The band gap is 1.63 eV for Cs2Hg6S7 and 1.51 eV for ScTlS2.